HgBi2S4 has a 1.41 eV bandgap. Another example is LaS0.813Se0.187F, with a bandgap of 2.53 eV.